As measured, ErNiSi (Pnma, polycrystal, 295 K) is found to have a unit cell of b = 4.14 Å, c = 7.16 Å.
As measured, C18H18Cl2N2O2 (P-1, 295 K) is found to have a unit cell of a = 4.488 Å, b = 8.785 Å, c = 11.987 Å.
As measured, Tl3BO3 (P63/m) is found to have a unit cell of a = 9.275 Å, c = 3.775 Å, 20.09 Å³ per atom.
As measured, Na3ClO (Pm-3m) is found to have a unit cell of a = 4.496 Å, 18.18 Å³ per atom.
As measured, EuErCuTe3 (Cmcm, orthorhombic KZrCuS3 type, Cmcm setting, 293 K) is found to have a unit cell of a = 4.309 Å, b = 14.309 Å, c = 11.196 Å.
NbSe1.8S0.2 (P63/mmc) was studied experimentally, and its unit cell equals a = 3.432 Å, c = 12.513 Å.
LiNb6Cl19 (Pmma) was studied experimentally, and its unit cell equals a = 28.145 Å, b = 6.784 Å, c = 6.414 Å, 23.55 Å³ per atom.
As measured, FeS (P4/nmm, tetragonal PbO-type) is found to have a unit cell of c = 5.042 Å.
SbClF8 (P-1) was studied experimentally, and its unit cell equals 15.63 Å³ per atom.
Ba3SbFe3Si2O14 (P321, powder, langasite, 10 K) was studied experimentally, and its unit cell equals a = 8.507 Å, c = 5.248 Å.
As measured, Pb1.8Bi0.2Pd (I4/mcm) is found to have a unit cell of a = 6.869 Å, c = 5.848 Å.
TbSb2O4Cl (P4212) was studied experimentally, and its unit cell equals c = 8.809 Å.
As measured, Ba5P5I3 (C2/m) is found to have a unit cell of 35.28 Å³ per atom.
MgCoO2 (Fm-3m) was studied experimentally, and its unit cell equals a = 4.237 Å.
As measured, YbPd2Pb (Fm-3m, polycrystal) is found to have a unit cell of a = 6.73 Å.
PbV2(P2O7)2 (P-1) was studied experimentally, and its unit cell equals a = 4.804 Å, b = 7.113 Å, c = 7.898 Å.
C16H18Cl2N2OZn (P-1, 293 K) was studied experimentally, and its unit cell equals a = 7.896 Å, b = 8.027 Å, c = 15.009 Å.
C2H3O3N (P-1, 150 K) was studied experimentally, and its unit cell equals 9.17 Å³ per atom.
As measured, Cu2.1Fe0.9SnSe4 (I-42m) is found to have a unit cell of a = 5.69 Å, c = 11.32 Å.
Ni0.2375Co0.2375Fe0.2375Cr0.2375Pd0.05 (Fm-3m, fcc solid solution, 300 K) was studied experimentally, and its unit cell equals a = 3.598 Å.
As measured, Co0.928Pt1.072 (P4/mmm, film) is found to have a unit cell of c = 3.723 Å.
H8C5N2O (P-1, 293 K) was studied experimentally, and its unit cell equals 9.76 Å³ per atom.
As measured, CuAl0.75Ga0.25O2 (R-3m) is found to have a unit cell of a = 2.888 Å, c = 16.969 Å.
As measured, LaMn7O12 (C2/m, powder) is found to have a unit cell of c = 7.504 Å.
C5H4 (P21, 120 K) was studied experimentally, and its unit cell equals 9.34 Å³ per atom.
As measured, YSeF (P21/m) is found to have a unit cell of b = 4.106 Å.
As measured, CsAsSe2 (P21/c, 292 K) is found to have a unit cell of 33.99 Å³ per atom.
SrGeO3 (C2/c, 293 K) was studied experimentally, and its unit cell equals 15.91 Å³ per atom.
AlCu (C2/m) was studied experimentally, and its unit cell equals 14.03 Å³ per atom.
Mg0.931Cr0.138Si0.931O3 (Pnma) was studied experimentally, and its unit cell equals a = 4.937 Å.
As measured, Nd2Tl (P63/mmc) is found to have a unit cell of a = 5.498 Å, c = 6.839 Å, 29.84 Å³ per atom.
La0.95Sr0.05TiO3 (Pnma) was studied experimentally, and its unit cell equals c = 5.601 Å.